The valence and conduction bands of CeV2BiO8 are separated by 1.69 eV. Take the band gap of BiCuSeO to be 0.8 eV. The band gap of Nb3Bi is 0 eV, as it is metallic. Take the band gap of Cs3Bi0.8Sb1.2Br9 to be 2.45 eV. CaBi3 has a band gap of 0 eV. It is a metal. The conduction band of Mg3Sb1.2Bi0.8 lies 0.24 eV above its valence band.